Experimental results

| formula | unit cell, lab-measured |
|---|---|
| LaMnSi (P4/nmm) | a = 4.181 Å |
| Cs5K3Pb18 (P1) | 41.17 Å³ per atom |
| MnSe2 (Pa-3) | a = 6.428 Å |
| La4Co4Bi (Pbam, orthorhombic La4Co4X type, 294.7 K) | a = 22.195 Å, b = 8.324 Å, c = 4.722 Å |
| Na3GaB4O9 (P21/m, 293 K) | 10.63 Å³ per atom |
| C3H7ON4 (C2/c, 294 K) | 9.36 Å³ per atom |
| SrAlSiH (P3m1, powder) | a = 4.214 Å, c = 4.952 Å |
| La3S4 (I-43d) | a = 8.73 Å, 23.76 Å³ per atom |